For SnMo₆Se₈, the energy gap is zero.

Sn₂S₃ is a semiconductor. Its energy gap is 1.1 eV.

For Sn₃Sb₂, the energy gap is zero.

How wide is the energy gap in Na₂SnO₃? It's 4.2 eV.

Another example is CsSnCl0.3Br2.7, with an energy gap of 1.87 eV.

K₂Ag₂SnSe₄ has a wider energy gap (1.8 eV) than SnZr0.58Ti0.42Se3 (0.78 eV).

E_g(Ga₄SnSe₇) = 2.55 eV.

What is the energy gap of Rb₂Hg₃Sn₂S₈? It is 2.4 eV.

SnSe0.7Te0.3 is a semiconductor whose energy gap is around 0.64 eV.